C₁₆H₂₂Br₆F₂N₂Sn
Band gap: 2.58 eV

C₂₄H₆₆N₆O₃Bi₃I₁₇
Band gap: 1.59 eV

C₂₂H₂₂N₂O₂S₂
Band gap: 2.73 eV

(NH₄)₂PtI₆
Band gap: 1.36 eV

C₁₀H₈
Band gap: 5.0 eV

C₂₄H₂₆N₂O₂S₂
Band gap: 2.74 eV